Reported measurements

In the laboratory, Sr4PrNd(FeO3)6 (C2/c, for Fe, 5 K) shows an ordered moment of 2.6 μB.
According to lab measurements, Fe3Sn2 (R-3m, for Fe, 5 K) has an ordered moment of 2.1 μB.
In the laboratory, Sr2CoTeO6 (P21/c, at 2.9 K, by neutron diffraction, on a powder, for Co) shows an ordered moment of 2.1 μB.
According to lab measurements, Ca2FeReO6 (P21/c, give or take 0.2, in one of two coexisting monoclinic phases, at 2 K, by neutron diffraction, on a powder, for Fe) has an ordered moment of 4 μB.